| compound | unit cell, experimental |
|---|---|
| LaMg2Ni (Cmcm) | a = 4.227 Å, b = 10.303 Å, c = 8.36 Å, 22.75 Å³ per atom |
| Nb5Te4 (I4/m) | a = 10.231 Å, c = 3.719 Å, 21.63 Å³ per atom |
| Sm2Te4O11 (C2/c, 298 K) | 14.91 Å³ per atom |
| Ti4Fe2C0.82O0.18 (Fd-3m, filled Ti2Fe (Ti2Ni) type, cubic, 296 K) | a = 11.323 Å |
| KPuCO5 (P63/mmc) | a = 5.09 Å, c = 9.83 Å |
| Na0.47Bi0.47Ba0.06Ti0.98V0.02O3 (R3c, rhombohedral perovskite, hexagonal setting) | a = 5.5 Å, c = 13.553 Å |
| Bi0.86Sb0.14 (R-3m, 15 K) | a = 4.518 Å, c = 11.777 Å |
| ThZn2 (P6/mmm) | a = 4.497 Å, c = 3.718 Å, 21.71 Å³ per atom |
| NdMn2Si2 (I4/mmm) | c = 10.542 Å |
| H9C6S2BrN2 (C2/c, 291 K) | 11.80 Å³ per atom |
| LiZnVF6 (P42/mnm) | a = 4.655 Å |
| DyCuAl (P-62m, polycrystal, 300 K) | a = 7.02 Å, c = 4.035 Å |
| LiInS2 (Pna21) | a = 6.887 Å, b = 8.05 Å, c = 6.474 Å, 22.43 Å³ per atom |
| Cl (Cmce, 22 K) | a = 6.145 Å, b = 4.395 Å, c = 8.154 Å, 27.53 Å³ per atom |
| Co0.8Pt0.2 (P63/mmc) | a = 2.57 Å, c = 4.189 Å |
| C5H8O3S2 (P21/c, 150 K) | a = 4.739 Å, b = 14.784 Å |
| K2FeH12S2O14 (P21/c, 298 K) | 10.72 Å³ per atom |
| Na2CO3 (C2/m) | 11.52 Å³ per atom |
| Co0.5Ni0.5 (Fm-3m, face-centred cubic disordered solid solution, 300 K) | a = 3.534 Å |
| CH6ON6 (P21/c, 298 K) | 8.50 Å³ per atom |
| CoAs (Pnma, powder, orthorhombic MnP-type, 300 K) | b = 3.49 Å, c = 5.87 Å |
| Zn0.99Rh0.01O (P63mc, nanostructure) | a = 3.25 Å |
| Li2RuO3 (C2/m, 100 K) | a = 5.021 Å, b = 8.755 Å |
| ZrVAl (P63/mmc) | a = 5.298 Å |